Measured properties

- Gd2O3 (C2/m): Temperature at which monoclinic B-type Gd2O3 (C2/m) turns into hexagonal A-type (P-3m1) at ambient pressure, the hexagonal phase being the stable one above it (uncertainty 10 K): value (experimental) 2436 K
- MnB (Pnma, polycrystal): Ferromagnetic Curie temperature with all of the Mn replaced by Fe, that is of FeB (567 K in undoped MnB): value (experimental) 578 K
- Sr2CaWO6 (P21/c, powder): Temperature above which Sr2CaWO6 is cubic Fm-3m, reached on heating by a continuous transition from the intermediate tetragonal I4/m phase (sequence P21/n to I4/m to Fm-3m): value (experimental) 1250 K
- U(CuGe)2 (I4/mmm, polycrystal): Ferromagnetic Curie temperature of unsubstituted UCu2Ge2, the Si-free end of the UCu2(Ge,Si)2 series (102.5 K with all Ge replaced by Si): value (experimental) 108.55 K
- Fe2GeO4 (Fd-3m, powder): Lower magnetic transition temperature of Fe2GeO4, below which a small perpendicular spin component also orders and cants the modulated antiferromagnetic structure: value (experimental) 7.2 K
- Mn2AlB2 (Cmmm): Curie temperature (lower of two steps, into the ferromagnetic phase) with 54% of the Mn replaced by Fe: value (experimental) 40 K
- FeCu2SiS4 (Pmn21, powder): Curie-Weiss temperature of Cu2FeSiS4, from a fit of the paramagnetic susceptibility to C/(T - θ); negative means net antiferromagnetic exchange between Fe moments: value (experimental) -19.5 K
- Ni (Fm-3m): Curie temperature of pure fcc nickel: ferromagnetic (parallel spins) below it, paramagnetic above; stated as approximate: value (experimental) 631 K
- Co23B6 (Fm-3m): Ferromagnetic Curie temperature of Co20Al3B6 (Co23B6 with 3 of its 23 Co atoms replaced by Al): value (experimental) 403 K
- MnTe2 (Pa-3, powder): Antiferromagnetic Néel temperature of MnTe2 under a hydrostatic pressure (not biaxial strain) of 4.75 GPa, up from 88 K at ambient pressure: value (experimental) 145 K
- FeCu2SiS4 (Pmn21, powder): Néel temperature of Cu2FeSiS4, below which the Fe spins order antiferromagnetically with propagation vector k = (1/2,1/2,1/2): value (experimental) 14 K
- Nb3CrS6 (P6322): Ferromagnetic ordering temperature of CrxNb3S6 with 6.7% of the Cr missing (x = 0.933). The Cr vacancies lower it from the 133 K of nearly stoichiometric crystals (x = 0.98-0.99), and the signature of chiral helimagnetic order is lost: value (experimental) 102 K
- Ca(FeAs)2 (I4/mmm): Antiferromagnetic (spin-density-wave) ordering temperature, on warming, of CaFe2-xNixAs2 with x = 0.006 (0.3% of Fe replaced by Ni); 172 K when undoped: value (experimental) 168 K
- Fe3GeTe2 (P63/mmc, film, 5 layers): Ferromagnetic Curie temperature of a five-layer (4 nm) Fe3GeTe2 sheet, the thickness below which it drops fast towards 130 K in the monolayer; the bulk's is about 220 K: value (experimental) 207 K
- CoCO3 (R-3c): Néel temperature below which paramagnetic CoCO3 orders as a canted antiferromagnet (weak ferromagnet), with the spins of alternate Co atoms along the trigonal axis nearly antiparallel: value (experimental) 18.1 K
- Nb2CS (P63/mmc, polycrystal): Superconducting transition temperature, from resistivity, with a nominal 60% of the C replaced by B (Nb2SB0.6C0.4); it falls with boron content from 4.8 K in boron-free Nb2SC: value (experimental) 2.6 K